Reported measurements

Experiment gives RbIO4 (I41/a, powder, 293 K) a highest zone-centre phonon of 853 cm⁻¹. Experiments find that GaSb (F-43m, zincblende) has a highest zone-centre phonon of 228 cm⁻¹. Experiments find that LuPO4 (I41/amd, 295 K) has a highest zone-centre phonon of 1070 cm⁻¹. Experiments find that SrC2 (I4/mmm, powder) has a highest zone-centre phonon of 1850 cm⁻¹.